Band gap
- Hg0.85Mn0.15Se: 0.41 eV
- tin monoselenide (SnSe): 0.9 eV
- CuGa0.25In0.75Se2: 1.13 eV
- LaSbSe₂O: 1.0 eV
- rhenium selenide sulfide: 1.39 eV
- indium monoselenide: 1.25 eV
- SeTh: 0 eV
- Zn0.59Be0.41Se: 3.64 eV
- manganese selenophosphate (MnPSe₃): 2.27 eV
- Gd₂SnSe₅: 1.7 eV